Experimental results

| composition | unit cell, lab-measured |
|---|---|
| ThV2SeO9 (Pbcm, 100 K) | a = 6.84 Å, b = 14.48 Å, c = 7.15 Å, 13.6 Å³ per atom |
| WO2I2 (Immm, 100 K) | a = 3.75 Å, b = 3.9 Å, c = 16.63 Å |
| VGaRu2 (Fm-3m) | a = 5.99 Å |
| LiMn1.95Co0.025Ni0.025O4 (Fd-3m, doped, cubic spinel) | a = 8.23 Å |
| Ba3In2Cu2S0.5Se1.5O5 (I4/mmm) | a = 4.21 Å |
| Fe0.905Si0.095 (Im-3m) | a = 2.86 Å |
| Tm3InN (Pm-3m) | a = 4.71 Å, 20.9 Å³ per atom |
| SnSe2 (P-3m1, CdI2-type layered) | c = 6.12 Å |
| Fe7P8O28 (C2221, 293 K) | a = 8.43 Å, b = 9.7 Å, c = 23.66 Å, 11.2 Å³ per atom |
| EuAlSi (P6/mmm, powder, hexagonal AlB2-type) | a = 4.22 Å, c = 4.54 Å |
| Zn3Au (Pm-3n) | a = 7.9 Å, 15.4 Å³ per atom |
| Mn13Si2SbO24 (P31m) | a = 11.56 Å, c = 11.1 Å, 10.7 Å³ per atom |
| Cu8GeS6 (Pmn21) | a = 7.04 Å, b = 6.97 Å, c = 9.87 Å, 16.1 Å³ per atom |
| CsIO3 (Pm-3m) | a = 4.66 Å, 20.3 Å³ per atom |
| Cu(ReO4)2 (C2/m, 295 K) | c = 6.02 Å |
| In0.87998Pb0.12002 (I4/mmm, 78 K) | c = 5.02 Å |
| EuCo2As2 (I4/mmm, powder, tetragonal ThCr2Si2-type, 300 K) | c = 11.1 Å |
| Y2TiSnO7 (Fd-3m) | a = 10.24 Å |
| Tb3FeGaS7 (P63, powder) | a = 9.63 Å |
| TaIrTe4 (Pmn21) | a = 3.75 Å, b = 12.46 Å |
| BaGa2As2 (P21/c) | c = 7.64 Å |
| CsCu5Se3 (Pmma, 300 K) | a = 9.99 Å, b = 4.1 Å, c = 9.01 Å, 20.5 Å³ per atom |
| Na4UCr3O14 (P-1) | 14.5 Å³ per atom |
| Ba2MnWO6 (Fm-3m, powder) | a = 8.2 Å |